The bandgap is 1.26 eV for La₃LuSe₆, 2.5 eV for AgLa₃GeS₇, 0 eV for LaRh₂, 0 eV for AlLa₃, 0 eV for LaOs₄As₁₂, 1.0 eV for LaSbSe₂O, 0 eV for LaRhIn₅, 0 eV for LaNiSn, 3.4 eV for KLaGeS₄ and 2.8 eV for LaZrO₂N.